BaIrO₃ is a narrow-gap material. Its forbidden gap is approximately 0.15 eV. Ba₂CdTeO₆'s forbidden gap is 3.3 eV. Consider BaGdCuSe₃, which has a forbidden gap of about 1.96 eV. Ba₂FeSbS₅ is a semiconductor. Its forbidden gap is about 0.95 eV.